For vanadium diboride, the band gap is zero. Copper(II) orthovanadate's band gap is around 2.0 eV. VH0.5 is a metal ($E_g$ = 0 eV). The band gap of lithium metavanadate is 3.1 eV.